The bandgap of bismuth(I) iodide (BiI) is 0.14 eV. GdPdBi (E_g = 0.08 eV) is a narrow-gap material.